LGSe is known to have a band gap of around 3.57 eV.

Trilithium bismuthide (Li₃Bi) has a 0.7 eV band gap.

Li0.8Zn0.2Ge1.8Ga0.2N3 is a wide-gap material. Its band gap is 3.54 eV.

It takes 1.86 eV to lift an electron across the band gap of LiCu₃TiSe₄.

Lithium nickel oxide has a band gap of 0.4 eV.

For Li₂SrGeS₄, the band gap is 3.75 eV.

Li₃InP₂ (E_g = 1.99 eV) is a semiconductor.

Lithium iodide's band gap is approximately 6.1 eV.

Li0.02Mg0.99Zr0.99N2 is a semiconductor with a band gap of 2.0 eV.

SrLiAl₃N₄ is a wide-gap material. Its band gap is around 4.7 eV.